Cd0.45Mg0.55Se has a forbidden gap of approximately 2.82 eV.

Cd3In2Te6 has a 1.16 eV forbidden gap.